Reported measurements

In the laboratory, Na3Y3B4O12 (P63mc, 293 K) shows a unit cell of a = 10.114 Å, c = 6.748 Å, 13.59 Å³ per atom.

In the laboratory, LaPtSi3 (I4mm, powder, tetragonal BaNiSn3-type) shows a unit cell of a = 4.347 Å, c = 9.633 Å.

According to lab measurements, C10H16F6N10O2Si (P-1, 295 K) has a unit cell of 9.43 Å³ per atom.

In the laboratory, TaTi (Im-3m) shows a unit cell of a = 3.286 Å.

In the laboratory, C7H7BrN2S (P-1, 100 K) shows a unit cell of a = 5.531 Å, b = 8.532 Å, c = 9.425 Å.

In the laboratory, C0.972B0.028 (Fd-3m, doped, cubic diamond) shows a unit cell of a = 3.575 Å.

According to lab measurements, KAlH4 (Pnma) has a unit cell of a = 9.009 Å, b = 5.767 Å, c = 7.399 Å, 16.02 Å³ per atom.

According to lab measurements, SnSO4 (Pnma) has a unit cell of a = 8.799 Å, b = 5.319 Å, c = 7.115 Å, 13.87 Å³ per atom.

In the laboratory, Na4Mn2O5 (Fddd) shows a unit cell of a = 5.721 Å, b = 9.425 Å, c = 19.67 Å, 12.05 Å³ per atom.

According to lab measurements, LiCo2P3O10 (P21/m, 293 K) has a unit cell of 10.77 Å³ per atom.

In the laboratory, Pb0.99In0.01Te (Fm-3m, nanostructure) shows a unit cell of a = 6.437 Å.

In the laboratory, Mg4TiAl12HO24 (P63mc) shows a unit cell of a = 5.7 Å, c = 27.6 Å, 9.25 Å³ per atom.

According to lab measurements, Zr2Co0.784Ni0.216 (I4/mcm, 303 K) has a unit cell of a = 6.375 Å, c = 5.428 Å.

According to lab measurements, C3HO2Cl (P21/c, 100 K) has a unit cell of 12.31 Å³ per atom.

In the laboratory, AlCuAsO5 (P21/c) shows a unit cell of 12.97 Å³ per atom.

According to lab measurements, Pb3O4 (P42/mbc) has a unit cell of a = 8.811 Å, c = 6.563 Å.

According to lab measurements, H16PdC4N2Cl4O2 (P21/c, 173 K) has a unit cell of 10.59 Å³ per atom.

In the laboratory, BaNaScSi2O7 (P21/m) shows a unit cell of 13.35 Å³ per atom.

In the laboratory, Fe3C9S2O9 (P-1) shows a unit cell of 16.42 Å³ per atom.

According to lab measurements, BaMg2Ge2 (I4/mmm) has a unit cell of a = 4.67 Å, c = 11.33 Å, 24.71 Å³ per atom.

According to lab measurements, BaGd2Si3O10 (P21/m) has a unit cell of 13.84 Å³ per atom.

In the laboratory, NaZn4Sb3 (P63/mmc, 295 K) shows a unit cell of a = 4.436 Å, c = 23.416 Å, 24.94 Å³ per atom.

According to lab measurements, Sm3Cu4Sn4 (Immm, powder) has a unit cell of a = 4.52 Å, b = 6.968 Å, c = 14.856 Å.

According to lab measurements, Fe3PO4O3 (R3m, powder, rhombohedral, hexagonal setting, 295 K) has a unit cell of a = 8.004 Å.

According to lab measurements, Tl3PS4 (Pnma) has a unit cell of a = 8.733 Å, b = 10.849 Å, c = 8.959 Å, 26.53 Å³ per atom.

In the laboratory, Zr5Co4Ni (Pm-3m) shows a unit cell of a = 3.197 Å.

In the laboratory, La4Ge3 (I-43d, powder) shows a unit cell of a = 9.354 Å.

In the laboratory, Os2B3 (P63/mmc, powder) shows a unit cell of a = 2.915 Å, c = 12.921 Å.

According to lab measurements, TiNbO4 (P42/mnm) has a unit cell of a = 4.743 Å.

According to lab measurements, GdCo4Ni (P6/mmm) has a unit cell of a = 4.959 Å, c = 3.977 Å.

According to lab measurements, CsTbS2 (P63/mmc) has a unit cell of a = 4.102 Å.

In the laboratory, ErNiC2 (Amm2, polycrystal, 295 K) shows a unit cell of a = 3.516 Å, b = 4.492 Å, c = 6.014 Å.